PdSe2 is characterized by a band gap of 0.4 eV. Cu2BaGeSe4 has a 1.88 eV band gap. Eg(Cs2MgSn3Se8) = 1.92 eV. AgBi(PSe3)2 is a semiconductor whose band gap is 1.4 eV. Cs2ZnGe3Se8 (Eg = 2.31 eV) is a semiconductor. Take the band gap of CuIn0.88Ga0.12Se2 to be 1.02 eV. It takes 1.13 eV to lift an electron across the band gap of CuGa0.25In0.75Se2. Li2CdSnSe4 has a 2.2 eV band gap. How wide is the band gap in Hf3SeS5? It's 1.73 eV. Eg(Li5GaSe4) = 3.2 eV.